Some typical values of the band gap are 2.7 eV for Sr₂CaMoO₆, 3.75 eV for Li₂SrGeS₄, 1.65 eV for Sr1.31Pb0.69GeSe4, 4.1 eV for SrS, 2.7 eV for SrGeO₃ (Pm-3m), 0 eV for Sr, 0 eV for SrGe₃, 5.0 eV for Sr(SbO₃)₂, 1.86 eV for Sr₂GaO₃CuSe and 3.8 eV for Sr₂GaNbO₆.